LaMg6Ga6S16 is a semiconductor whose band gap is about 3.0 eV.

Mg2Ge0.4Si0.6 (Eg = 0.75 eV) is a semiconductor.

Mg10Ir19B16 is a metal (Eg = 0 eV).

TlMg has no band gap: it is a metal.